Rb2Au2I6 is known to have a bandgap of 1.11 eV.

For Tl2Au4S3, the bandgap is around 1.63 eV.